Table 7. Band gap of some solids
Material	$E_g$ (eV)
Sr3Ti2O7	3.2
Ti	0